HgI (I4/mmm, 295 K): Relative frequency shift (1/ν)dν/dP of the A1g Hg-I stretching mode at 192 cm-1 of Hg2I2 per kbar of hydrostatic pressure, in the tetragonal phase below 9 kbar at room temperature (positive: stiffens on compression) by measurement -> value 0.6 1e-3 1/kbar
MnNi2Sb (Fm-3m): Relative rise of the ferromagnetic Curie temperature per kbar of hydrostatic pressure (not uniaxial stress), (1/Tc)(dTc/dp); positive means that compression raises Tc by measurement -> value 9 1e-3 1/kbar
HgI (I4/mmm, 295 K): Relative pressure coefficient (1/ν)(dν/dP) of the librational Eg Raman mode of Hg2I2 (31 cm-1 at ambient pressure), under hydrostatic pressure in the tetragonal phase below 9 kbar, at room temperature; negative means the mode softens on compression by measurement -> value -4.8 1e-3 1/kbar